Laboratory data

When CdSiP2 (I-42d, at 1060 nm, optically negative) is measured, the birefringence is 0.05.
When Na0.3K0.7Ag2PS4 (I-42m, at 546.1 nm) is measured, the birefringence is 0.24.
Researchers measured SiC (R3m, 24-layer polytype, at 584 nm) and found that its birefringence is 0.0369.
Researchers measured RbTiAsO5 (Pna21, at 1064 nm) and found that its birefringence is 0.0782.
Researchers measured La3Ga5SiO14 (P321, at 589.3 nm, optically positive) and found that its birefringence is 0.0112.
Researchers measured Sn3PO4F3 (R3, at 546 nm) and found that its birefringence is 0.027.
When KBe2BO3F2 (R32, at 400 nm, optically negative) is measured, the birefringence is 0.088.
When YAl3(BO3)4 (R32, at 1064 nm) is measured, the birefringence is 0.0684.